The valence and conduction bands of NaRhO2 are separated by 1.8 eV. For Na2W4O13, $E_g$ = 3.1 eV. For NaSbO3, the forbidden gap is 3.6 eV. The forbidden gap of NaCu5S3 (0.49 eV) is narrower than that of NaBi3O4Cl2 (3.04 eV). For Na2ZnSn2S6, $E_g$ = 2.71 eV.